Reported measurements

[lab-measured] Bi2TeSe2 (R-3m): Approximate superconducting transition temperature of Bi2Se2Te compressed to 4.3 GPa, still in its rhombohedral structure: value = 2.2 K
[lab-measured] Ba(FeAs)2 (I4/mmm): Approximate antiferromagnetic ordering (Néel) temperature of as-grown BaFe2As2 with 2.3% of the Fe replaced by Co, lowered from 132 K in the as-grown undoped crystal: value = 90 K
[lab-measured] Sn (I41/amd, powder): Temperature at which diamond-structure α-Sn begins to turn into β-tin on heating at ambient pressure (lower end of the observed 303-307 K onset range; not the equilibrium temperature): value = 303 K
[lab-measured] Al(FeB)2 (Cmmm): Ferromagnetic Curie temperature (lower of two steps, the upper at 150 K) with Mn on 36% of the Fe sites; 275 K without Mn: value = 110 K
[lab-measured] BaTiO3 (R3m, polycrystal): Temperature (approximate, on heating) at which rhombohedral ferroelectric order gives way to orthorhombic ferroelectric order with 5% of Ti replaced by Zr (higher than in pure BaTiO3): value = 280 K
[lab-measured] Te4Mo3 (R-3): Superconducting ordering temperature of Mo6Te6I2, in which iodine replaces 2 of every 8 Te atoms (the threefold-axis sites). It is the maximum of the Mo6Te8-xIx series; undoped Mo6Te8 is not superconducting above 1 K, so iodine raises Tc: value = 2.6 K
[lab-measured] CaCo(SiO3)2 (C2/c, powder): Néel temperature of CaCoSi2O6, below which the zigzag chains of CoO6 octahedra, ferromagnetically coupled within each chain, order antiferromagnetically with one another: value = 9.75 K
[lab-measured] GaFe3 (Pm-3m, polycrystal): Approximate Curie temperature (ferromagnetic to paramagnetic) of fcc L12-type Fe3Ga with about a third of the Fe replaced by Mn (near Fe2MnGa), which turns ferri- or antiferromagnetic below about 300 K: value = 730 K
[lab-measured] RuO2 (P42/mnm, film, 24.2 nm): Superconducting transition temperature (resistance falls to half) of a 24.2 nm RuO2(110) film epitaxially compressed along [001] by TiO2(110): nominal mismatch -4.7% along [001] and +2.3% along [1-10], partly relaxed (positive is tensile; substrate clamping, not a pure uniaxial stress). Unstrained RuO2 does not superconduct down to 0.3 K: value = 2 K
[lab-measured] Tl(FeSe)2 (I4/mmm): Curie temperature (partly ferromagnetic order, easy axis c) of TlCu1.73Fe0.27Se2, where Cu replaces 86.5% of the Fe: value = 55 K
[lab-measured] SnS2 (P-3m1): Approximate Curie temperature of the ferromagnetic order (in-plane easy axis) in single-crystal SnS2 with 2 at.% Co substituting for Sn: value = 131 K
[lab-measured] MnC2(SN)2 (C2/m, powder): Néel temperature of Mn(NCS)2, below which it orders as a collinear stripe antiferromagnet with k = (1 0 0): Mn spins parallel within each chain along b, neighbouring chains along a antiparallel: value = 28 K
[lab-measured] Ru (P63/mmc, film): Superconducting transition temperature of a Ru/Ir superlattice with a period (one Ru plus one Ir layer) of 41 angstrom; the Ru and Ir layers are not stated to be equally thick: value = 0.19 K
[lab-measured] Fe5Si3 (P63/mcm, polycrystal): Ferromagnetic Curie temperature of Fe5Si3 with 25% of its Fe replaced by Mn (367 K without Mn): value = 288 K
[lab-measured] EuGa4 (I4/mmm): Néel temperature (antiferromagnetic order of Eu) with all of the Ga in EuGa4 replaced by Al, giving EuAl4: value = 15.2 K
[lab-measured] V (Im-3m): Néel temperature (antiferromagnetic order) of the bcc V-Cr solid solution at its Cr-rich end, with 96.6 at.% of the V replaced by Cr (Cr + 3.4 at.% V); it rises with further Cr, to 311 K in pure Cr: value = 27 K
[lab-measured] EuO (Fm-3m): Ferromagnetic Curie temperature of Eu1-xBaxO with about x = 0.088 of the Eu replaced by Ba (pure EuO: 69 K): value = 58.45 K
[lab-measured] Sr(FeAs)2 (I4/mmm): Antiferromagnetic (magnetostructural) ordering temperature with all the Sr in SrFe2As2 replaced by Ca; it stays near the 200 K of SrFe2As2 up to about 70% Ca and then falls to this value: value = 165 K
[lab-measured] FePd3 (Pm-3m): Curie temperature at ambient pressure, below which L12-ordered FePd3 is ferromagnetic (Fe spins parallel): value = 499 K
[lab-measured] Sr2MnGe2S6O (P-421m, powder): Exchange constant J/kB between nearest Mn spins (S = 5/2, four neighbours) within one square Mn plane, fitted to the measured susceptibility; pair energy -2J Si·Sj, so negative is antiferromagnetic: value = -1.03 K
[lab-measured] MnSi (P213, powder): Helimagnetic ordering temperature of MnSi with about 7% of the Si replaced by Ge, from zero-field neutron diffraction; raised from 29.5 K in pure MnSi: value = 40.5 K
[lab-measured] GdN (Fm-3m, film): Ferromagnetic Curie temperature of AlN-capped (111) GdN films, the same within 1 K at thicknesses of 95 nm and 30 nm: value = 37 K
[lab-measured] Mn2Ga2S5 (P-3m1, powder): Curie-Weiss temperature from the high-temperature powder susceptibility (negative means net antiferromagnetic exchange between the Mn spins): value = -340 K
[lab-measured] BaTiO3 (P4mm): Ferroelectric Curie temperature (tetragonal to cubic) of BaTiO3 with 32% of Ba replaced by Sr: value = 304 K
[lab-measured] MnSi (P213, powder): Helimagnetic ordering temperature of MnSi with about 15% of the Si replaced by Ge, from zero-field neutron diffraction; raised from 29.5 K in pure MnSi: value = 42.6 K
[lab-measured] CuGeO3 (Pmma): Spin-Peierls (chain dimerisation) transition temperature with 1.9% of the Cu replaced by Ni, down from 14.04 K in the undoped crystal: value = 11.5 K
[lab-measured] NbAlCo2 (Fm-3m): Ferromagnetic Curie temperature of Co2TaAl, the end member with all Nb replaced by Ta (x = 1); the same source lists 383 K for unsubstituted Co2NbAl: value = 260 K
[lab-measured] MnAlCo2 (Fm-3m, polycrystal): Ferromagnetic Curie temperature of MnCo2Al with half of the Co replaced by Ni (NiCoMnAl), annealed 72 h at 623 K to incipient L21 order, measured on heating: value = 602.9 K
[lab-measured] TaPbSe2 (P-6m2): Size of the step-like drop (about 25%) in the superconducting transition temperature of PbTaSe2 as hydrostatic pressure rises through 0.25 GPa, where the ambient P-6m2 phase transforms to the high-pressure structure; positive means Tc falls (approximate): value = 1 K
[lab-measured] LiCoF4 (P21/c, powder): Neel temperature: LiCoF4 goes from paramagnetic to collinear antiferromagnetic order on cooling below it (magnetic cell 2a, b, c; neighbouring Co spins antiparallel within each perovskite-like layer): value = 150 K
[lab-measured] LaFeSi (P4/nmm, powder): Approximate Néel temperature of LaMnSi, the end member with all Fe of LaFeSi replaced by Mn (x = 1); antiferromagnetic order within the (001) Mn layers: value = 310 K
[lab-measured] VO2 (P42/mnm, powder): Metal-insulator transition temperature (rutile to the distorted insulating phase) of VO2 with 8% of V replaced by Ru; about 340 K without Ru: value = 255 K